Experimental results

compound, source, unit cell
"H3C4NO2 (P-1, 150 K)", experimental, 10.47 Å³ per atom
"GdCo4Ga (P6/mmm, 295 K)", experimental, "a = 5.016 Å, c = 4.008 Å"
"NdNi4Si (Cmmm, polycrystal, 298 K)", experimental, "a = 5.135 Å, b = 8.301 Å, c = 3.971 Å"
Mo3Os0.5Ru0.5 (Pm-3n), experimental, a = 4.963 Å
NaTaCl6 (P21/c), experimental, 26.33 Å³ per atom
"C10H6N2O4S (P-1, 293 K)", experimental, 11.03 Å³ per atom
"Zn2VO(PO4)2 (I4cm, powder, tetragonal)", experimental, "a = 8.922 Å, c = 9.038 Å"
Nb0.99Ni0.01B2 (P6/mmm), experimental, "a = 3.104 Å, c = 3.248 Å"
AlWO4 (C2/m), experimental, "a = 9.069 Å, b = 5.705 Å, c = 4.541 Å"
Co23B6 (Fm-3m), experimental, "a = 10.462 Å, 9.87 Å³ per atom"
LiNiPO4 (Pnma), experimental, "a = 10.032 Å, b = 5.854 Å, c = 4.677 Å, 9.81 Å³ per atom"
"CeAu4Cd2 (I4/mmm, powder)", experimental, c = 5.519 Å